Experimental results

- Te (P3221, 293 K): unit cell (measured) a = 4.456 Å, c = 5.928 Å
- Ta6Zn7 (R-3m): unit cell (measured) a = 5.035 Å, c = 27.528 Å
- NaReO4 (I41/a, powder, 295 K): unit cell (measured) a = 5.372 Å, c = 11.741 Å
- NiBi3 (Pnma, powder, orthorhombic CaLiSi2-type, Pnma setting): unit cell (measured) a = 8.884 Å, b = 4.097 Å, c = 11.49 Å
- NaSb (P21/c): unit cell (measured) 29.80 Å³ per atom
- H5NO (Pbca, 180 K): unit cell (measured) a = 6.845 Å, b = 18.828 Å, c = 6.941 Å, 7.99 Å³ per atom
- CsBrO3 (R3m, powder, 298 K): unit cell (measured) a = 6.506 Å, c = 8.23 Å
- Y0.992La0.008As0.994P0.006O4 (I41/a): unit cell (measured) a = 4.985 Å, c = 11.166 Å